Na2In2SiS6 (Eg = 3.27 eV) is a wide-gap material.

What is the band gap of Eu3InP3? It is about 0.5 eV.

For Al1.04In0.96P2, the band gap is around 2.3 eV.

Ga1.2In0.8O3 has a band gap of 3.82 eV.

InMo6Se8 is a metallic conductor, and has no band gap.

Consider calcium diiodide (CaI2), which has a band gap of 6.0 eV.